NaSn2As2 is metallic, so its bandgap is 0 eV.

Eg(cobalt diarsenide) = 0.35 eV.

GaAs0.2Sb0.8 is a semiconductor. Its bandgap is 0.68 eV.

Th3As4 is characterized by a bandgap of 0.43 eV.